Antimony(III) telluride (Sb2Te3) exhibits a band gap of 0.3 eV. Ge30P16Te8 is characterized by a band gap of approximately 0.62 eV. Molybdenum ditelluride possesses a band gap of approximately 1.0 eV. Tellurium is a narrow-gap material whose band gap is about 0.33 eV. It takes 2.31 eV to lift an electron across the band gap of lithium gallium telluride (LiGaTe2). It takes 2.42 eV to lift an electron across the band gap of ZnSe0.91Te0.09.